The valence and conduction bands of KYbSiS₄ are separated by 2.34 eV.

For CeRu₃Si₂, the band gap is zero.

For CePt₃Si, the band gap is zero.

RuSi is a narrow-gap material with a band gap of 0.26 eV.

FeSi is a narrow-gap material with a band gap of 0.06 eV.

What is the band gap of CeSi₂? It has none, as it is a metal.

IrSi₃ is a metallic conductor, and has no band gap.

The band gap of Fe₃Si is 0 eV, as it is metallic.

IrLaSi₂ is a metallic conductor, and has no band gap.

What is the band gap of YIr₂Si₂? It has none, as it is a metal.